Another example is Cu2.07Zn1.06Ge0.86Si0.10Se4, with a band gap of about 1.36 eV.

BaZnSnSe4 is a semiconductor whose band gap is around 1.88 eV.